The band gap is 0 eV for CeRuSi3 and 1.25 eV for RuS1.90.